| Crystal | Band gap (eV) |
|---|---|
| bismuth telluride iodide | 0.38 |
| Cs3Bi0.96Sb1.04Br9 | 2.47 |